| Compound | Bandgap (eV) |
|---|---|
| Na2Zn2S3 | 3.6 |
| Cs3ZnI5 | 4.33 |
| Be0.6Zn0.4O | 5.01 |
| ZnGa2GeN4 | 3.02 |
| Na2ZnGe2Se6 | 2.36 |
| Sr2ZnMoO6 | 2.7 |